ScPdGe is a metallic conductor, and has no band gap. ScV0.2P0.8O4 is a wide-gap material. Its band gap is approximately 4.18 eV. ScTc2 is a metal, with no band gap. The band gap of ScCu is 0 eV, as it is metallic. For Sc3FeC4, the band gap is zero. What is the band gap of CeScO3? It is 2.91 eV. Rh4Sc5Si10 has no band gap: it is a metal. Consider Sc2Se3, which has a band gap of 2.13 eV. Consider GdScS3, which has a band gap of approximately 2.1 eV. Sc2O3 (Eg = 6.0 eV) is an insulator.